Another example is caesium bismuth bromide (Cs3Bi2Br9), with a band gap of about 2.54 eV.

Bismuth dioxide possesses a band gap of 2.0 eV.

What is the band gap of CaBi3? It has none, as it is a metal.

Bi2K is a metal (Eg = 0 eV).

How wide is the band gap in LiMgBi? It's 0.4 eV.

It takes 1.79 eV to lift an electron across the band gap of bismuth(III) oxyiodide (BiOI).